Laboratory data

PrSc3B4O12 (C2/c) by measurement -> unit cell 11.0 Å³ per atom
Ba2FeWO6 (Fm-3m) by measurement -> unit cell a = 8.13 Å, 13.5 Å³ per atom
Rh4Pd3Pt3 (Fm-3m) by measurement -> unit cell a = 3.87 Å
K0.9Na0.94Mg1.97Fe0.09Mn0.01Ti0.01Si3.98Al0.02O10F2 (C2/m) by measurement -> unit cell a = 5.27 Å, b = 9.09 Å
CaMgAsO4F (Cc) by measurement -> unit cell 12.1 Å³ per atom
Na2WO2F4 (Pbcn) by measurement -> unit cell a = 5.07 Å, b = 18.25 Å, c = 5.44 Å, 14.0 Å³ per atom
H14C6O3 (P21/c, 120 K) by measurement -> unit cell 7.9 Å³ per atom
CeB7IO15 (P21/c, 100 K) by measurement -> unit cell 14.4 Å³ per atom